Reported measurements

## CrPS4 (C2/m): Approximate magnetic field along c needed at low temperature to turn the A-type antiferromagnet (layers alternating in sign) into the state with all Cr spins parallel (saturation or spin-flip field)
Measured results
value: 8.25 T

## HfFe6Ge6 (P6/mmm, powder): Low-temperature hyperfine field at the Fe nucleus in antiferromagnetic HfFe6Ge6 (ferromagnetic Fe planes alternating in sign along c); the measured magnitude is given a negative sign by convention, meaning opposite to the Fe moment
Measured results
value: -19.8 T

## Co (P63/mmc, film, 295 K): Room-temperature saturation magnetization (mu0*Ms) per unit Co volume, induced Pd moment included, of a close-packed Co/Pd multilayer with 4.1 Å Co (about 2 planes) and 45 Å Pd (about 20 planes) per period; pure Co has 1.76 T
Measured results
value: 1.99 T

## Co (P63/mmc, film, 295 K): Room-temperature saturation magnetization (mu0*Ms) per unit Co volume, induced Pd moment included, of a close-packed Co/Pd multilayer with 2 Å Co (1 plane) and 13.5 Å Pd (about 6 planes) per period; pure Co has 1.76 T
Measured results
value: 2.66 T